| formula | unit cell, experimental |
|---|---|
| KLiYF5 (P21/c) | 13.7 Å³ per atom |
| AmP (Fm-3m) | a = 5.71 Å, 23.3 Å³ per atom |
| InAs0.2P0.8 (F-43m, 300 K) | a = 5.91 Å |
| Fe2.96GeTe2 (P63/mmc, 295 K) | a = 4.02 Å, c = 16.33 Å |
| CeO2 (Fm-3m, polycrystal) | a = 5.41 Å |
| Li2ZnGeS4 (Pna21, 296 K) | a = 13.07 Å, b = 7.84 Å, c = 6.22 Å, 19.9 Å³ per atom |
| TaV2 (Im-3m) | a = 3.13 Å |
| PaPt3 (P63/mmc, powder) | a = 5.7 Å, c = 4.96 Å |
| HPd (Fm-3m) | a = 4.08 Å, 8.5 Å³ per atom |
| Co21Re2B6 (Fm-3m) | a = 10.51 Å, 10.0 Å³ per atom |
| C16H11BrO (P21/c, 153 K) | 10.6 Å³ per atom |
| Ag2Hg2Te3O12 (P21/c, 295 K) | 13.7 Å³ per atom |
| C4H2O3F6 (P212121, 200 K) | a = 5.99 Å, b = 6.4 Å, c = 18.56 Å, 11.9 Å³ per atom |
| InPO4 (Cmcm) | a = 5.31 Å, b = 7.85 Å, c = 6.77 Å, 11.8 Å³ per atom |
| In2Te3 (F-43m) | a = 6.13 Å |
| LaCu3Cr4O12 (Im-3, powder, 300 K) | a = 7.32 Å |
| URhS3 (Pnma) | a = 7.12 Å, b = 8.62 Å, c = 5.98 Å, 18.3 Å³ per atom |
| ZnCu2GeSe4 (I-42m) | a = 5.61 Å, c = 11.05 Å, 21.7 Å³ per atom |
| Na2Ce2TiSiC2O12 (P-1) | 12.2 Å³ per atom |
| CuH20S2N2O14 (P21/c, 273 K) | 8.9 Å³ per atom |
| Gd2Tl (P63/mmc) | a = 5.4 Å, c = 6.74 Å, 28.3 Å³ per atom |
| Na3FeF6 (P21) | 12.6 Å³ per atom |
| Zn(PO3)2 (C2/c) | a = 9.73 Å, b = 8.89 Å, c = 4.96 Å |
| DySO4F (Pnma, powder) | a = 8.34 Å, b = 6.96 Å, c = 6.4 Å |
| Sn0.9956Te (Fm-3m, 300 K) | a = 6.32 Å |
| BaSi6 (Cmcm, powder) | a = 4.49 Å, b = 10.38 Å, c = 11.97 Å |
| CeN (Fm-3m) | a = 5.01 Å, 15.7 Å³ per atom |
| Ce3Pd20Si6 (Fm-3m, cubic) | a = 12.27 Å |
| Mn4FeGe3 (P63/mcm) | a = 7.14 Å |
| Ce2O3 (P321) | a = 3.88 Å, c = 6.06 Å, 15.8 Å³ per atom |
| CsIOF4 (Pnma) | a = 6.21 Å, b = 6.02 Å, c = 15.49 Å, 20.7 Å³ per atom |
| YBa2Cu4O8 (Cmmm, powder) | c = 3.85 Å |